The band gap in Ag6PS5Br amounts to approximately 1.95 eV.

La(FeP)2 is a metal, with no band gap.

How wide is the band gap in ZnSnP14? It's 1.6 eV.

Ni3P is a metal (Eg = 0 eV).